Some typical values of the bandgap are 2.16 eV for Rb₂Sn₂S₈, 4.14 eV for MgAl₂S₄, 1.35 eV for HfS0.4Se1.6, 2.7 eV for ZnS₂, 0 eV for Ti₅S, 3.12 eV for Ba₂SrSc₂Cu₂S₂O₅, 0.34 eV for PbTe0.45Se0.35S0.2, 1.51 eV for Tl₄Sn₅S₁₂, 2.6 eV for Tl₂Ge₂S₅ and 2.7 eV for Na₆Pb₃(PS₄)₄.